TiAs is metallic, so its forbidden gap is 0 eV.

The valence and conduction bands of In0.99Ga0.01As are separated by 0.41 eV.